Take the band gap of Pb0.97Ge0.03Se to be around 0.25 eV.

For Pb0.94Ge0.06Se, Eg = 0.28 eV.

Take the band gap of V2PbO6 to be about 2.6 eV.

CsPb2Br5 is a wide-gap material. Its band gap is about 3.4 eV.

Pb2.2Sn0.8O4 and CsPb2Cl0.93Br4.07 have band gaps of 2.5 and 3.88 eV, respectively.